Consider ZnS0.7O0.3, which has an energy gap of around 3.1 eV. Consider Ag6PS5Br, which has an energy gap of 1.95 eV. CsZnAgS2 is known to have an energy gap of about 2.12 eV. Going from GaS0.37Se0.63 to Rb4GeP4S12, the energy gap rises from 2.24 eV to 3.0 eV. With an energy gap of 0.9 eV, thallium monosulfide is a semiconductor. Consider Eu2ZnGe2S6O, which has an energy gap of about 2.35 eV. SnS1.4Se0.6 (E_g = 1.65 eV) is a semiconductor. The accepted value for the energy gap of Pb9Sb8S21 is around 1.5 eV. Another example is CsEuAsS3, with an energy gap of around 2.0 eV.